Experimental results

| compound | Debye temperature [K], measured |
|---|---|
| Fe3O4 (Cc, calorimetric) | 539 |
| MoTe1.6Se0.4 (P21/m, calorimetric) | 180 |
| SrRuO3 (Pnma, ceramic, orthorhombic distorted perovskite, calorimetric) | 368 |
| SiO2 (C2/c, elastic) | 666 |
| Ni (Fm-3m, face-centered cubic, calorimetric) | 450 |
| Cr2GeC (P63/mmc, polycrystal, calorimetric) | 460 |
| Re0.15Mo0.85 (Im-3m, calorimetric) | 436 |
| SrDy2Al2O7 (I4/mmm, polycrystal, 96.2% dense, elastic) | 585 |
| Mg3Sb1.4925Bi0.4975Te0.01 (P-3m1, calorimetric) | 216 |
| Re0.77Mo0.23 (I-43m, calorimetric) | 311 |
| BaGaGe (P63/mmc, polycrystal, calorimetric) | 263 |
| MnPtSi (Pnma, orthorhombic TiNiSi-type, calorimetric) | 314 |
| Zn (P63/mmc, calorimetric) | 322 |
| Fe0.224Ni0.776 (Fm-3m, elastic) | 463 |
| LuMnSi (Pnma, polycrystal, calorimetric) | 333 |
| BaGe3 (P63/mmc, polycrystal, calorimetric) | 205 |
| As (R-3m) | 282 |
| SrMn2As2 (P-3m1, trigonal CaAl2Si2-type, calorimetric) | 303 |
| BaFe2Se3 (Pnma, orthorhombic, double chains of edge-sharing FeSe4 tetrahedra, calorimetric) | 205 |
| LaFeAsO0.95F0.05 (P4/nmm, calorimetric) | 319 |
| Al2(FeSi)3 (P-1, polycrystal, 98% dense, elastic) | 640 |
| PdSn4 (Aea2, roughly, from the low-temperature heat capacity, on a single crystal) | 230 |
| Cu2ZnSnS4 (I-4, calorimetric) | 302 |